The forbidden gap is 2.21 eV for CuAl0.5Ga0.5Se2, 3.81 eV for Li0.95Zn0.05Ge1.95Ga0.05N3, 0 eV for MnGa4, 2.41 eV for Cu0.59Ga0.575Ge0.42S2, 1.49 eV for Al0.8Ga0.2Sb and 2.1 eV for CuGa0.3Al0.7O2.